The valence and conduction bands of BaHf0.057Zr0.943S3 are separated by 1.87 eV.

Y2O2S ($E_g$ = 4.7 eV) is a wide-gap material.

The valence and conduction bands of C20H6F12N2S2 are separated by 2.91 eV.

Lu2S3 has a bandgap of around 3.18 eV.

LiBa2InS4's bandgap is 3.05 eV.

For Sr2ZnGe2OS6, $E_g$ = 3.3 eV.

Another example is ZnS0.5Te0.5, with a bandgap of 2.36 eV.

SmMo6S8 is a metal ($E_g$ = 0 eV).

Cu2GeS1.2Se1.8 is a semiconductor. Its bandgap is 1.26 eV.

Another example is HfS0.51Se1.49, with a bandgap of approximately 1.35 eV.